ZnO (P63mc, at room temperature) was studied experimentally, and its exciton binding equals 0.06 eV.